YbZnSn has a band gap of 0 eV. It is a metal.

For LiZnN, the band gap is approximately 1.98 eV.

Zn2NF is a semiconductor with a band gap of 2.8 eV.

The band gap in AgZnPS4 amounts to 2.76 eV.

How wide is the band gap in Cu1.95Zn1.00Ge0.37Si0.64Se4? It's around 1.78 eV.

V2Zn3O8 is known to have a band gap of around 2.96 eV.